Measurements on Ti(FeGe)6 (P6/mmm, powder, 300 K) yield a unit cell of a = 5.01 Å, c = 7.99 Å.

Measurements on KSm2Cl5 (P21/c) yield a unit cell of 27.6 Å³ per atom.

By experiment, one obtains for BiNi0.5Ti0.5O3 (Pna21, powder, orthorhombic perovskite, Pn21a setting, 300 K) a unit cell of a = 5.61 Å, b = 7.85 Å, c = 5.58 Å.

Measurements on BHC3ClO2 (P-1, 100 K) yield a unit cell of 13.0 Å³ per atom.

Measurements on TiN0.96 (Fm-3m, 94% dense) yield a unit cell of a = 4.24 Å.

Measurements on Zn4B6O13 (I-43m) yield a unit cell of a = 7.48 Å, 9.1 Å³ per atom.

Measurements on Gd3BWO9 (P63, powder, hexagonal, 300 K) yield a unit cell of a = 8.56 Å, c = 5.4 Å.

Measurements on Lu2FeS4 (Fd-3m) yield a unit cell of a = 10.81 Å, 22.5 Å³ per atom.

Measurements on C30H30CoF6N6O2 (P-1, 293 K) yield a unit cell of 10.4 Å³ per atom.

Measurements on YbAl2Si2 (P-3m1, 295 K) yield a unit cell of a = 4.14 Å, c = 6.92 Å.

Measurements on CaMgC2O6 (R-3) yield a unit cell of a = 4.8 Å, c = 15.98 Å, 10.6 Å³ per atom.

By experiment, one obtains for Ga2Se3 (F-43m, powder) a unit cell of a = 5.4 Å.

By experiment, one obtains for Dy2Zn17 (R-3m) a unit cell of a = 8.97 Å, c = 13.13 Å.

Measurements on Zr(MoO4)2 (Pmn21, powder, 295 K) yield a unit cell of a = 5.88 Å, b = 7.33 Å, c = 9.13 Å.

Measurements on CsGdHgSe3 (Cmcm, 153 K) yield a unit cell of a = 4.28 Å, b = 15.88 Å, c = 11.11 Å, 31.4 Å³ per atom.

Measurements on CsTbZnSe3 (Cmcm, 153 K) yield a unit cell of a = 4.15 Å, b = 15.79 Å, c = 10.96 Å, 29.9 Å³ per atom.

Measurements on Na3CoN6O12 (R-3, 293 K) yield a unit cell of a = 7.81 Å, c = 14.87 Å, 11.9 Å³ per atom.

By experiment, one obtains for Nb6Tl2VCl18 (R-3) a unit cell of a = 9.11 Å, c = 25.18 Å, 22.4 Å³ per atom.

By experiment, one obtains for NaY0.9685Er0.0315W2O8 (I-4, 295 K) a unit cell of a = 5.2 Å, c = 11.26 Å.

Measurements on TlC3N3O (C2/c, 293 K) yield a unit cell of 16.2 Å³ per atom.

Measurements on Zr0.006Hf0.994SiO4 (I41/amd) yield a unit cell of c = 5.96 Å.

By experiment, one obtains for YbAgBi (P63mc, powder) a unit cell of a = 4.81 Å, c = 7.78 Å.

By experiment, one obtains for Nb3Se12I (P4/mnc) a unit cell of a = 9.49 Å, c = 19.13 Å, 26.9 Å³ per atom.

Measurements on C3H4O2N (P21, 298 K) yield a unit cell of 9.6 Å³ per atom.

By experiment, one obtains for Ba2DySbO6 (Fm-3m) a unit cell of a = 8.43 Å, 15.0 Å³ per atom.

Measurements on CsLiH4SO5 (Cm) yield a unit cell of 12.8 Å³ per atom.

Measurements on H2C2O (P-1, 226 K) yield a unit cell of 10.8 Å³ per atom.

Measurements on K2Mg2S3O12 (P213) yield a unit cell of a = 9.92 Å, 12.8 Å³ per atom.

Measurements on CaV3O7 (Pnma) yield a unit cell of a = 10.46 Å, b = 10.38 Å, c = 5.29 Å, 13.1 Å³ per atom.

Measurements on ThNCl (P4/nmm) yield a unit cell of a = 4.1 Å, c = 6.89 Å.

Measurements on Cs2SnCl6 (Fm-3m) yield a unit cell of a = 10.35 Å, 30.8 Å³ per atom.

By experiment, one obtains for NbH8C6SN2Cl5 (P21/c, 293 K) a unit cell of 15.1 Å³ per atom.